Na2SrSiS4 has a wider band gap (3.87 eV) than KBiP2S6 (2.3 eV).